The band gap of ZrTe3 is 0 eV, as it is metallic. The band gap of Sb2Te3 is 0.3 eV. Rh2Te is a metal, with no band gap. The accepted value for the band gap of Sn1.03Te is 0.21 eV. Take the band gap of In8S2.82Te12.18 to be 1.12 eV. Cd0.97Be0.03Te is known to have a band gap of approximately 1.61 eV.